NdVO4 (zircon) is characterized by a band gap of 3.72 eV.

The accepted value for the band gap of Na2CaV4O12 is around 2.92 eV.

Cs2UCl6's band gap is 3.17 eV.

The band gap of U3Cu3Sn4 is 0 eV, as it is metallic.

For UB12, the band gap is zero.

UCu2Ge2 has no band gap: it is a metal.

UO3 is known to have a band gap of around 2.3 eV.

UPd2Si2 is a metal, with no band gap.

The band gap of URuGa is 0 eV, as it is metallic.

What is the band gap of U6Ni? It has none, as it is a metal.